LiNb3O8
Energy gap: 3.71 eV

YbAlO3
Energy gap: 5.0 eV

TmVO4
Energy gap: 3.7 eV

Ba1.25Sr0.75ZnWO6
Energy gap: 3.34 eV

CeNiAsO
Energy gap: 0 eV

Ca2PbO4
Energy gap: 2.94 eV